NbRh has no bandgap: it is a metal. CuNb3O8 (E_g = 1.3 eV) is a semiconductor. What is the bandgap of Nb3Ge? It has none, as it is a metal. Nb3In is metallic, so its bandgap is 0 eV. Nb2CCl2 is a metal (E_g = 0 eV). E_g(LiNb3O8) = 3.71 eV. LaNb3O9 exhibits a bandgap of around 3.22 eV. Another example is CsLa2Ti2NbO10, with a bandgap of approximately 3.85 eV. NbPS has no bandgap: it is a metal. The bandgap of Nb3Tl is 0 eV, as it is metallic.